The valence and conduction bands of LiZnAs are separated by 1.51 eV.

K₂Zn₃Se₄ has a 3.0 eV band gap.

$E_g$(CsZnGdTe₃) = 2.12 eV.

The band gap of SrZnGeS₄ (3.63 eV) is narrower than that of Zn₂PN₃ (3.7 eV).

The conduction band of Ba₂La₂Zn(WO₆)₂ lies about 3.75 eV above its valence band.